Reported measurements

compound & method & unit cell \\
\hline
(Fe0.97Cr0.03)3.3Ge (P63/mmc, hexagonal Mg3Cd-type) & experiment & a = 5.18 Å, c = 4.23 Å \\
NdMnO3 (Pnma, powder, 295 K) & experiment & a = 5.84 Å \\
CeInPd2 (P63/mmc, powder) & experiment & a = 4.63 Å, c = 9.2 Å \\
Sr2Fe2O5 (Pbcm, 100 K) & experiment & c = 15.5 Å \\
Yb4Ru7Sb6 (Im-3m) & experiment & a = 8.64 Å \\
SbC4ClF10 (P21/c, 100 K) & experiment & 15.2 Å³ per atom \\
C8H12BP (P-1, 99 K) & experiment & 9.6 Å³ per atom \\
Mn2.96Sn1.04 (P63/mmc, film, 5 nm, (0001) face) & experiment & a = 5.69 Å, c = 4.54 Å \\